Experimental results

Cu3Sn (Pmmn, polycrystal, load 0.098 N) was studied experimentally, and its Knoop hardness equals 5.4 GPa.

TlBr (Pm-3m, load 4.9 N) was studied experimentally, and its Knoop hardness equals 0.12 GPa.

As measured, InP (F-43m) is found to have a Knoop hardness of 5.4 GPa.

Ge (Fd-3m) was studied experimentally, and its Knoop hardness equals 7.7 GPa.

RuO2 (Pa-3) was studied experimentally, and its Knoop hardness equals 20 GPa.